Hg3Te2Br2
Forbidden gap: 2.7 eV

SnSe0.7Te0.3
Forbidden gap: 0.64 eV

CsTe2O6
Forbidden gap: 1.36 eV

Ag8GeTe6
Forbidden gap: 0.43 eV